Eg(KCaF3) = 10.86 eV. What is the band gap of KZrCuS3? It is approximately 1.4 eV. KClO4's band gap is around 6.0 eV. Consider K0.3MoO3, which has a band gap of around 0.15 eV. The band gap of K2Hg6S7 (1.51 eV) is narrower than that of KTaO3 (perovskite) (3.57 eV). The band gap of Ir2La is 0 eV, as it is metallic. Eg(Y2Ir2O7) = 0.4 eV. What is the band gap of Zr2Ir? It has none, as it is a metal. GeIrZr is a metal, with no band gap.